RuGe is a narrow-gap material. Its band gap is approximately 0.15 eV. YRu4P12 is a metal ($E_g$ = 0 eV).